Reported measurements

| formula | value [meV], measured |
|---|---|
| ZnTe (F-43m): Ionisation (hole binding) energy of the substitutional Na acceptor on the Zn site in ZnTe, measured upward from the valence-band top, for dilute Na | 62.8 |
| MoWS4 (P-6m2, film, 7 layers): Approximate rise in the B-exciton absorption peak (near 2.1 eV) of a 6-8 layer Mo0.6W0.4S2 film on going from Mo and W clustered within the layers (ALD supercycle of 10 cycles, about 1.8 times the random share of like-metal neighbours) to randomly mixed (supercycle of 2). Positive means higher in the random alloy. The lowest (A) exciton, near 1.85 eV, showed no significant shift, and the authors could not exclude a small composition change as the cause | 20 |
| ZnSe (F-43m, film): Thermal activation energy for freeing excitons trapped at Te centres (clusters) in ZnSe with 6% of the Se replaced by Te, from the quenching of their luminescence on warming; an electronic trapping energy, positive for bound | 120 |
| GaAs (P63mc, nanostructure): Total fall in the room-temperature photoluminescence energy of the bright conduction band to light-hole transition of a wurtzite GaAs nanowire, from greatest compression to greatest tension under uniaxial (not biaxial) stress along c; the strain range is stated as ±2% and was inferred from a k·p fit | 257 |
| CdTe (F-43m): Acceptor binding energy (level above the valence band maximum) of the chlorine A centre in CdTe, a Cl donor on a Te site paired with a neighbouring Cd vacancy, not the isolated Cl donor; uncertainty 3 meV | 120 |
| LuSbPt (F-43m, film, 15 nm): Rise of the surface Fermi level when Au replaces 1/8 of the Pt in LuPtSb, relative to the undoped film, from the shift of the topological surface state in photoemission (positive = Fermi level moves up; not a change in band gap) | 180 |
| WSe2 (P63/mmc, film, 1 layer): Depth below the conduction band minimum (positive = below) of the onset of the lowest unoccupied in-gap state of a single top-side Se vacancy in monolayer WSe2 on graphene, by tunnelling spectroscopy | 594 |
| SiC (P63mc, 6-layer polytype): Thermal ionisation energy of the neutral sulfur double donor (0/+) in 6H-SiC, as depth below the conduction band edge; the deepest of three reported levels | 395 |
| GaN (P63mc, nanostructure): Localisation energy of an exciton at the neutral Ge donor in GaN (positive: bound-exciton line lies below the free exciton) | 9.5 |
| FeRh (Pm-3m, film, 59 K): Energy (not a shift) of the highest peak in the Fe-projected phonon density of states of an antiferromagnetic (001) film under in-plane biaxial compression (c/a = 1.0057), at 59 K; the matching optical-branch maximum in unstrained bulk at room temperature is about 31 meV | 31 |
| SiC (P63mc, 6-layer polytype): Second thermal ionisation energy of the sulfur double donor (+/2+) in 6H-SiC, as depth below the conduction band edge; the shallowest of three reported levels | 485 |
| YbMnSb2 (P4/nmm, 5.5 K): Interlayer Mn-Mn exchange along c times spin, S*Jc, fitted to spin waves of the C-type antiferromagnet (H = sum of J Si.Sj, each pair once; negative is ferromagnetic) | -0.597 |
| PbSe (Fm-3m, film, 295 K): Increase of the room-temperature band gap over that of PbSe when 11% of the Pb is replaced by Ge (alloy minus PbSe, both annealed films) | 42 |
| SiC (P63mc, 6-layer polytype): Depth below the conduction-band edge of the shallowest oxygen-related donor level in O-implanted 6H-SiC (the donors span 129 to 360 meV, and get shallower on annealing at 1650-1800 degC); dilute O, lattice site not determined | 129 |
| InN (P63mc, film): Binding energy of the Mg acceptor in InN (level above the valence band maximum, approximate), from the separation of band-to-band and band-to-acceptor emission | 70 |
| PdSe2 (Pbca): Activation energy of the acceptor level assigned to Ir on the Pd site, measured upward from the valence band maximum, in crystals with about 3-10 ppm Ir; lower end of the 59-71 meV range from Arrhenius fits of resistivity and Hall data at 180-300 K | 59 |
| CeO2 (Fm-3m): Activation energy of the electronic conductivity, in its high-temperature Arrhenius regime, of CeO2 with 0.8% of Ce replaced by Nb donors (Ce0.992Nb0.008O2); positive = conductivity rises on heating | 189 |
| WS2 (R3m, film, 1 layer): Depth below the valence band maximum of the filled resonance of a single neutral S vacancy in monolayer WS2 (positive = inside the valence band, not in the gap) | 300 |
| CdSe (F-43m, nanostructure): Stokes shift of the emission from the conduction band to the deep Au+ acceptor level, measured down from the 1S absorption peak (positive means the emission lies lower), in zinc-blende CdSe nanocrystals of 1.65 nm radius with 0.8 at% Au; the 1S peak stays at about 2.23 eV with or without Au | 600 |
| GaAs (F-43m): Height above the valence-band maximum of the first (0/-) level of the double acceptor attributed to the Ga-on-As antisite (positive = above the edge); the attribution is not certain, and other work assigns it to boron on As | 78 |